composition	value (measured) [1e-4 cm2/(s kbar)]
SiO2 (P3221, along c, 295 K): Pressure derivative of the thermal diffusivity (not conductivity) of single-crystal alpha-quartz parallel to the c axis, at room temperature, at pressures up to 33 kbar (positive: rises under compression)	5.6
SiO2 (P3121, polycrystal, 295 K): Slope of the thermal diffusivity (not conductivity) of polycrystalline alpha-quartz with quasi-hydrostatic pressure (not biaxial strain), at room temperature, up to 33 kbar; positive means the diffusivity rises under compression	4.5